What is the energy gap of Cd0.97Be0.03Te? It is 1.61 eV.

Zn3Pb3TeV2O14 is characterized by an energy gap of about 3.68 eV.

CuAlTe2 exhibits an energy gap of around 2.06 eV.

For Cd0.9716Zn0.0284Te, the energy gap is around 1.53 eV.